Energy gap
- Cd₃Mg: 0 eV
- cadmium dichloride (CdCl₂): 6.4 eV
- ZnCdSe₂: 2.1 eV
- CdGa₄Sb₄Te: 0.8 eV